The band gap of LaCl₃ is 7.0 eV.

Rb₂SnCl₆ has a 4.42 eV band gap.

CsPbBr2.7Cl0.3 is characterized by a band gap of about 2.36 eV.

How wide is the band gap in KClO₄? It's 6.0 eV.

PbClF is an insulator. Its band gap is 5.2 eV.

Consider CsCdCl₃, which has a band gap of about 4.75 eV.

For NiCl₂, the band gap is around 4.7 eV.

It takes 2.91 eV to lift an electron across the band gap of Ba₄Ge₃S₉Cl₂.

K₂PdCl₄ is characterized by a band gap of 1.83 eV.

La₅As₂S₉Cl₃ is a semiconductor. Its band gap is 2.87 eV.